Zinc telluride has a band gap of approximately 2.26 eV.

CsZnErTe3 is known to have a band gap of around 2.12 eV.

Zinc nitride fluoride (Zn2NF) (E_g = 2.8 eV) is a semiconductor.

The band gap of LaZn11 is 0 eV, as it is metallic.

Another example is Zn0.51Mn0.49Ga2Se4, with a band gap of 2.38 eV.

Consider ZnPS3, which has a band gap of 3.4 eV.

Cu2ZnSiTe4 has a 1.47 eV band gap.

Trizinc diphosphide possesses a band gap of approximately 1.5 eV.

Zinc molybdate is a wide-gap material whose band gap is 3.22 eV.

Consider copper zinc silicon selenide (Cu2ZnSiSe4), which has a band gap of about 2.2 eV.